The band gap of YbAlB4 is 0 eV, as it is metallic.

WB has a band gap of 0 eV. It is a metal.

NbB is a metallic conductor, and has no band gap.

For FeB4, the band gap is zero.

TaB2 has a band gap of 0 eV. It is a metal.

Cr2B has a band gap of 0 eV. It is a metal.